GdBi₂ClO₄ exhibits a band gap of 2.34 eV. Hg₃S₂Cl₂ has a band gap of approximately 2.56 eV.